Some typical values of the forbidden gap are 4.0 eV for Li2SnTeO6, 2.4 eV for SnI2, 0 eV for NaSn2As2, 2.83 eV for BiSnSbO6, 1.05 eV for PbSnS3 and 1.0 eV for SnSe2.